| Compound | E_g (eV) |
|---|---|
| Bi₂O₂NCN | 1.8 |
| Zr₃N₄ (I-43d) | 1.6 |
| trilithium nitride (Li₃N) | 2.2 |
| Zn₃WN₄ | 4.0 |
| LaTaO₂N | 1.9 |
| C₂₀H₆F₁₂N₂S₂ | 2.91 |